Band-gap energy
- TlS: 0.9 eV
- TlHgCl3: 2.74 eV
- Tl2GeSe3: 1.7 eV
- TlS2: 1.4 eV
- Tl3NbS4: 2.58 eV
- Tl2O3: 1.4 eV
- TlInGe2Se6: 2.38 eV
- Tl4PbTe3: 0.19 eV
- CsTl0.9Cl3: 2.5 eV
- TlDyP2Se6: 2.03 eV